BaCu2S2 possesses a bandgap of approximately 2.3 eV. Consider BaFMgBi, which has a bandgap of 0.9 eV. The valence and conduction bands of Ba2WO5 are separated by 3.9 eV. BaZn(SeO3)2 possesses a bandgap of approximately 3.8 eV. Ba3In2O5Cu2S1.5Se0.5 and Ba2InSbSe5 have bandgaps of 1.65 and 1.92 eV, respectively.